Experimental results

Task: give the experimental result for VCuHPbO5 (Pnma).
Answer: unit cell a = 7.667 Å, b = 6.053 Å, c = 9.316 Å, 12.01 Å³ per atom

Task: give the experimental result for MnPHO3 (P21/c).
Answer: unit cell 11.80 Å³ per atom

Task: give the experimental result for CaH6C2N4O4 (P21/c).
Answer: unit cell 9.76 Å³ per atom

Task: give the experimental result for Nd2P3H5O10 (P21/c).
Answer: unit cell 11.80 Å³ per atom

Q: What unit cell has been measured for GdSiRu2C (Cmcm, 293 K)?
A: a = 3.83 Å, b = 11.069 Å, c = 7.157 Å, 15.17 Å³ per atom.

Task: give the experimental result for C3HO2NCl (P21/c, 298 K).
Answer: unit cell 13.93 Å³ per atom

Q: What unit cell has been measured for H2C2N (Pna21, 240 K)?
A: a = 11.666 Å, b = 9.487 Å, c = 3.785 Å, 10.47 Å³ per atom.

Q: What unit cell has been measured for Ti2Mn0.83Ir3.17B3 (Pbam)?
A: a = 8.639 Å, b = 15.004 Å, c = 3.228 Å.

Task: give the experimental result for SrClF (P4/nmm).
Answer: unit cell a = 4.126 Å, c = 6.958 Å

Task: give the experimental result for Pb1.95Rh3.06Ir0.01Pt0.01S1.97 (R-3m).
Answer: unit cell a = 5.73 Å

Task: give the experimental result for SrAgP (P63/mmc).
Answer: unit cell c = 8.23 Å

Q: What unit cell has been measured for LiCaPb (P-6m2, 293 K)?
A: a = 4.933 Å, c = 10.99 Å, 25.73 Å³ per atom.

Q: What unit cell has been measured for NbFeSb (F-43m, polycrystal)?
A: a = 5.953 Å.

Q: What unit cell has been measured for ZnH16C4S2N2O8 (C2/m, 223 K)?
A: 9.70 Å³ per atom.

Q: What unit cell has been measured for CO2 (Pa-3)?
A: a = 5.62 Å, 14.79 Å³ per atom.

Q: What unit cell has been measured for TmNiC2 (Amm2, polycrystal, 295 K)?
A: a = 3.485 Å, b = 4.486 Å, c = 5.999 Å.